The band gap is 2.54 eV for Bi₁₂O₁₅Cl₆, 2.8 eV for CsSnCl₃, 3.2 eV for Cs₄Cd(BiCl₆)₂ and 0.7 eV for BiTeCl.